lanthanum(III) molybdate
Band gap: 3.6 eV

Sr0.95Ti0.995Cu0.005O3
Band gap: 3.3 eV

cerium scandate
Band gap: 2.91 eV

calcium metatantalate
Band gap: 4.0 eV